GaN (P63mc): Formation energy of dissolved Be in GaN from the Arrhenius plot of its solid solubility at 1200-1400 degC, assuming one site per Ga atom (positive = costs energy); the authors assign it to octahedral interstitial Be, not to Be on a Ga site by measurement -> value 1.4 eV
BaTe (Fm-3m, 300 K): Approximate size of the abrupt drop in the lowest direct gap of BaTe when pressure turns it from rocksalt (B1) to CsCl type (B2), at 300 K (positive means the gap falls) by measurement -> value 1 eV
BaClF (P4/nmm): Photon energy of the lowest absorption band that dilute oxygen adds inside the band gap of BaFCl, from O2- on an F site paired with a Cl vacancy (one rounded value quoted for both BaFCl and BaFBr) by measurement -> value 5 eV
P (Cmce, nanostructure, 2 layers): Apparent displacement threshold: kinetic energy a P atom must receive to leave its site and create a vacancy (mostly with an adjacent P adatom or interstitial) in bilayer black phosphorus, 4.79 +/- 0.03 eV. Derived from the measured 60 keV electron cross section assuming pure knock-on, though the authors suggest inelastic effects also contribute. It is not a formation energy by measurement -> value 4.79 eV
TiO2 (P42/mnm, powder): Apparent optical absorption edge of rutile with 5% of Ti replaced by Rh, lowered from about 3 eV in undoped TiO2; thought to be a Rh4+ d-d transition that hides the band edge, not the true interband gap by measurement -> value 1.8 eV
Al2GaN3 (P63mc, film, 25 K): Optical ionisation threshold of the deep Ge (DX) level in Al0.65Ga0.35N: lowest photon energy that turns the EPR-silent Ge ground state into the persistent neutral donor (an optical energy including lattice relaxation, not the thermal depth below the conduction band) by measurement -> value 1.3 eV
PbFCl (P4/nmm, tetragonal layered PbFCl type): formation enthalpy of a Schottky defect set (V_Pb + V_F + V_Cl), from conductivity parallel to c by measurement -> value 2.58 eV
CaF2 (Fm-3m, 10 K): Photon energy of the first Cd2+ absorption band in CaF2 with an estimated 0.1-0.3 mol% Cd on Ca sites, at 10 K; it lies below the host exciton edge and is assigned to transitions from the top of the F valence band to the empty Cd 5s level by measurement -> value 9.25 eV